Consider nickel difluoride (NiF2), which has a band gap of around 9.0 eV. Going from Sr2NiTeO6 to neon (Ne), the band gap rises from 3.71 eV to 21.58 eV. CsNdNb2O7 exhibits a band gap of around 3.64 eV. Dineodymium trisulfide and CsNdTa2O7 have band gaps of 2.65 and 4.4 eV, respectively.